LuVO4 exhibits a band gap of approximately 3.8 eV.

C22H22N2O2S2 is known to have a band gap of 2.73 eV.

Take the band gap of PbO (tetragonal) to be 1.9 eV.

$E_g$(BiB2O4F) = 4.43 eV.

YZnAsO is a semiconductor. Its band gap is 1.9 eV.

For Co2O3, the band gap is 1.8 eV.

Ba3Sc2Ag2Se2O5 and Rb3Na(MoO4)2 have band gaps of 2.58 and 4.84 eV, respectively.

What is the band gap of Sr2ScO3F? It is 5.38 eV.

What is the band gap of EuO? It is 1.12 eV.